The conduction band of Zn0.88Mn0.12Te lies approximately 2.32 eV above its valence band. The band gap of lutetium manganite is about 1.1 eV. Mg0.375Mn0.625GeN2 is a semiconductor with a band gap of about 2.7 eV. The conduction band of dimanganese trioxide (Mn2O3) lies 0.45 eV above its valence band.